| Compound | Forbidden gap (eV) |
|---|---|
| La2TeO6 | 4.3 |
| BaBiTe3 | 0.26 |